Values from experiment

MnNiGe (Pnma): Slope with hydrostatic pressure of the martensitic transition temperature between orthorhombic (TiNiSi-type) and hexagonal (Ni2In-type) MnNiGe slowly cooled from 800 °C; negative means that compression lowers it, destabilising the orthorhombic phase by measurement -> value -11.1 K/kbar